Bandgap
- AISe (AgInSe2): 1.23 eV
- silver orthoperiodate: 1.4 eV
- AgIn(WO4)2: 3.12 eV
- Pd3Ag2S: 0 eV
- CsAgCl2: 4.17 eV
- Ag2S (monoclinic): 1.0 eV